Cd0.60Zn0.40O (Fm-3m, 100 nm, 6.1e+20 carriers per cm³, Hall, 295 K) by measurement -> electron mobility 25 cm²/(V s)
Cs2TeI6 (Fm-3m, 295 K) by measurement -> electron mobility 4 cm²/(V s)
InAs0.3Sb0.7 (F-43m, 2.8e+16 carriers per cm³, Hall, 300 K) by measurement -> electron mobility 42000 cm²/(V s)
Fe2O3 (R-3c, in the basal plane, Hall, 255 K) by measurement -> electron mobility 0.1 cm²/(V s)
Ir0.996Pt0.004Sb3 (Im-3, 1.3e+18 carriers per cm³, Hall, 295 K) by measurement -> electron mobility 72 cm²/(V s)
CdSnP2 (I-42d, 295 K) by measurement -> electron mobility 2000 cm²/(V s)
SnBi4Te7 (P-3m1, 3.9e+20 carriers per cm³, in the basal plane, Hall, 300 K) by measurement -> electron mobility 45 cm²/(V s)
BiSe (P-3m1, polycrystal, Hall, 300 K) by measurement -> electron mobility 26 cm²/(V s)
PbO (Pbcm, Hall, 300 K) by measurement -> electron mobility 50 cm²/(V s)